C4H8N2O3
Band gap: 4.95 eV

LaH3
Band gap: 1.87 eV